Consider KGd(WO4)2, which has an energy gap of 4.3 eV.

For Ir2Ga9, the energy gap is zero.

Take the energy gap of La3GaS5O to be 2.3 eV.

Consider Ga0.2In0.8P, which has an energy gap of around 1.54 eV.

GaNb4S8 possesses an energy gap of around 0.13 eV.

The energy gap of copper gallium telluride is about 1.23 eV.